Band gap
- Al0.08In1.92Se3: 1.8 eV
- CuInSe₂: 1.02 eV